What is the band gap of Sn4Ir? It has none, as it is a metal.

GeIrLa is a metal, with no band gap.

GeIrZr has no band gap: it is a metal.

Take the band gap of yttrium iridate to be 0.4 eV.